Some typical values of the band gap are 0 eV for MnFeCoGe, 1.38 eV for In₂FeS₄, 0.4 eV for FeGa2.634Al0.366, 0 eV for Fe₂B, 0 eV for FeTi and 3.6 eV for Fe₂B₂O₅.